CuBS₂ has a 3.61 eV band gap. LaRh₃B is a metallic conductor, and has no band gap. The band gap of vanadium diboride is 0 eV, as it is metallic. Re₃B is a metal, with no band gap. Molybdenum monoboride is a metallic conductor, and has no band gap. What is the band gap of MoC0.5B0.5? It has none, as it is a metal.